Tl2CdGeSe4
Bandgap: 1.71 eV

thallous bromide
Bandgap: 2.68 eV

Tl2SiS3
Bandgap: 2.6 eV

AgTlS2
Bandgap: 1.1 eV

thallium selenide iodide
Bandgap: 1.86 eV

Tl3Y
Bandgap: 0 eV

AuTl2
Bandgap: 0 eV

CsTl0.9Cl3
Bandgap: 2.5 eV

AgTlTe2
Bandgap: 0.6 eV

Tl3SbS3
Bandgap: 1.8 eV